Barium indium oxide is a semiconductor whose band gap is approximately 2.94 eV.

BaTeH₂(OF₂)₂ is an insulator whose band gap is about 5.9 eV.